Bandgap
- TaO2F: 4.1 eV
- LaTaON2: 2.0 eV
- LiNb0.94Ta0.06O3: 3.87 eV
- Sr2YTaO6: 4.7 eV